For CsBe2BO3F2, E_g = 8.23 eV.

RbBe2BO3F2 is characterized by a band gap of 8.18 eV.